Reported measurements

composition, source, value [eV]
"ZrNCl (R-3m, nanostructure): Band gap of liquid-exfoliated few-layer beta-ZrNCl nanosheets (exact layer count not stated), wider than the roughly 3 eV that a separate study gives for the bulk; the value is the gap itself, not the shift", experimental, 3.3